LaPd2Sb2 has no gap: it is a metal.

With a gap of about 2.29 eV, Li2PdO3 is a semiconductor.

What is the gap of YbPd? It has none, as it is a metal.

ThPd2B2C is metallic, so its gap is 0 eV.